For CsBe2BO3F2, E_g = 8.23 eV. Cs2TiBr2I4's band gap is 1.04 eV.